CuCr2S4 is a metal, with no band gap. MgCu2O3 is a semiconductor with a band gap of 1.0 eV. With a band gap of 3.5 eV, CuYO2 is a wide-gap material. The band gap of CuAlBrCl3 is 4.39 eV. For CuTeI, the band gap is about 1.4 eV. What is the band gap of CuTa2O6? It is 2.4 eV. Cu2GeS2.4Se0.6 is a semiconductor with a band gap of 1.57 eV. CuGa0.25In0.75Se2 is a semiconductor whose band gap is approximately 1.13 eV. The band gap of BiCuTeO is 0.4 eV. Cu2ZnSnSe4 (Eg = 1.0 eV) is a semiconductor.